Laboratory data

Measurements on LiMn2O4 (Fd-3m, powder) yield a unit cell of a = 8.224 Å.
Measurements on YAlNi0.8Cu0.2 (P-62m, 300 K) yield a unit cell of a = 7.064 Å, c = 3.858 Å.
By experiment, one obtains for Fe4As5O13 (P-1) a unit cell of b = 9.103 Å.
By experiment, one obtains for MoTe2 (Pmn21, Td orthorhombic, Pmn21 setting, 120 K) a unit cell of a = 3.477 Å, b = 6.335 Å.
By experiment, one obtains for Ca3Mn1.5Ru0.5O7 (Cmc21, orthorhombic n=2 Ruddlesden-Popper, Bb21m, 10 K) a unit cell of c = 19.481 Å.
By experiment, one obtains for NaMg4V3O12 (I-42d) a unit cell of a = 6.89 Å, c = 19.292 Å, 11.45 Å³ per atom.
Measurements on Na3CuPHClO5 (Pnma) yield a unit cell of a = 11.096 Å, b = 6.57 Å, c = 8.362 Å, 12.70 Å³ per atom.
By experiment, one obtains for CaCu3Ti4O12 (Im-3, powder, cubic ordered perovskite, 300 K) a unit cell of a = 7.396 Å.
Measurements on Sr2Ge (Pnma) yield a unit cell of a = 8.13 Å, b = 5.2 Å, c = 9.58 Å.
Measurements on Cs2In3 (I-4m2) yield a unit cell of a = 6.91 Å, c = 16.512 Å, 39.42 Å³ per atom.
Measurements on NaC3O5N9H10 (Pc, 153 K) yield a unit cell of 9.62 Å³ per atom.
Measurements on Ca2NbAlO6 (P21/c) yield a unit cell of a = 5.378 Å, b = 5.416 Å.
Measurements on CaPrCrO4 (Cmce, 200 K) yield a unit cell of a = 5.391 Å.
By experiment, one obtains for La3Co2Sn7 (Cmmm) a unit cell of a = 4.59 Å, b = 27.6 Å, c = 4.6 Å, 24.28 Å³ per atom.
Measurements on YbMg1.63Zn0.23Bi1.87 (P-3m1, doped, trigonal CaAl2Si2-type, 300 K) yield a unit cell of c = 7.663 Å.
By experiment, one obtains for Na3Sc2P3O12 (Cc) a unit cell of 13.03 Å³ per atom.
Measurements on Cu2HgSnS4 (I-42m, powder) yield a unit cell of a = 5.582 Å, c = 10.893 Å.
By experiment, one obtains for Ce0.9Zr0.1O2 (Fm-3m) a unit cell of a = 5.392 Å.
By experiment, one obtains for Li3Cu2SbO6 (C2/m, powder) a unit cell of a = 5.482 Å, b = 8.721 Å, c = 5.392 Å.
By experiment, one obtains for Sn0.83V0.155S2 (P-3m1) a unit cell of a = 3.645 Å, c = 5.899 Å.
Measurements on Rb3TaO8 (I-42m, 293 K) yield a unit cell of a = 7.062 Å.
Measurements on H5C5NO3 (P-1, 293 K) yield a unit cell of 10.03 Å³ per atom.
By experiment, one obtains for Mg(P2Rh3)2 (P-6m2) a unit cell of a = 7.029 Å, c = 3.519 Å.
Measurements on Sm4MgOs (F-43m, powder) yield a unit cell of a = 13.866 Å.